PbSb is a metallic conductor, and has no band gap.

The conduction band of PbTe lies 0.31 eV above its valence band.

Mg3Pb3TeP2O14 has a wider band gap (4.96 eV) than Pb2TiOF(SeO3)2Cl (3.34 eV).

The accepted value for the band gap of Pb3.0SBr1.2I2.8 is approximately 2.26 eV.

It takes 2.38 eV to lift an electron across the band gap of PbGa2S4.

PbO (tetragonal) is a semiconductor with a band gap of 1.9 eV.

Pb3MgNb2O9 and KPb2Cl5 have band gaps of 3.41 and 4.79 eV, respectively.

PbTe0.65Se0.35 (E_g = 0.3 eV) is a narrow-gap material.